{"formula": "Ca3FeRhO6 (R-3c, of the Fe moments, by magnetic susceptibility, on a polycrystal, for Fe)", "source": "lab-measured", "magnetic order": "antiferromagnetic"}
{"formula": "MnCuAs (P4/nmm, of the Mn moments, with the cell's two Mn atoms antiparallel, by neutron diffraction, on a 500 nm film, for Mn)", "source": "lab-measured", "magnetic order": "antiferromagnetic"}
{"formula": "Au2Gd (I4/mmm, k = (5/6, 1/2, 1/2), by neutron diffraction, at low temperature)", "source": "lab-measured", "magnetic order": "antiferromagnetic"}
{"formula": "Dy4InNi2Ge4 (C2/m, of the Dy moments, for Dy)", "source": "lab-measured", "magnetic order": "antiferromagnetic"}
{"formula": "SrRu2O6 (P-31m, powder, layered hexagonal, Ru honeycomb)", "source": "lab-measured", "magnetic order": "antiferromagnetic"}
{"formula": "Er2Pd2Pb (P4/mbm)", "source": "lab-measured", "magnetic order": "antiferromagnetic"}
{"formula": "TbZn (Pm-3m, by neutron diffraction)", "source": "lab-measured", "magnetic order": "ferromagnetic"}
{"formula": "Cs2ZrCu3F12 (P21/m, at low temperature)", "source": "lab-measured", "magnetic order": "antiferromagnetic"}
{"formula": "YbCo2 (Fd-3m, down to 0.3 K, by heat capacity, on a polycrystal)", "source": "lab-measured", "magnetic order": "none"}
{"formula": "La2NiO4 (P42/ncm, at 6 and 10 K, by inelastic neutron scattering, on a single crystal)", "source": "lab-measured", "magnetic order": "antiferromagnetic"}
{"formula": "ErCrO4 (I41/a, from the heat capacity, on a powder, at low temperature)", "source": "lab-measured", "magnetic order": "antiferromagnetic"}
{"formula": "Na4FeO4 (P-1, collinear, with a doubled cell, at 2 K, by neutron diffraction, on a powder)", "source": "lab-measured", "magnetic order": "antiferromagnetic"}